Measured properties

composition & method & value [1e9 dyne/cm2] \\
\hline
KBr (Fm-3m): Pressure at which rock-salt KBr transforms to the denser CsCl-type structure on compression (1e9 dyne/cm2 is 1 kbar) & experiment & 18.05 \\